Going from BiCuSeO to CaTa₄O₁₁, the band gap rises from 0.8 eV to 4.4 eV.